For Yb2Ni12P7, the band gap is zero.

Another example is Mg3P2, with a band gap of about 1.6 eV.

Mg2PN3 exhibits a band gap of approximately 5.0 eV.

It takes 2.0 eV to lift an electron across the band gap of LiEuPSe4.

The band gap of Nb3P is 0 eV, as it is metallic.

CaCd2P2 possesses a band gap of around 1.58 eV.